The conduction band of Li3GaP2 lies around 2.18 eV above its valence band.

For Li2EuGeS4, E_g = 2.54 eV.

The band gap of LiNb0.55Ta0.45O3 is approximately 3.97 eV.

It takes around 4.2 eV to lift an electron across the band gap of CsLiMoO4.

What is the band gap of LiEuAsS3? It is 2.0 eV.

E_g(Li3N) = 2.2 eV.

LiNiPO4 possesses a band gap of approximately 5.1 eV.

Another example is Li2ZnSiS4, with a band gap of approximately 3.9 eV.

Li3TaO4 has a band gap of 4.65 eV.

LiCu3TiSe4 has a 1.86 eV band gap.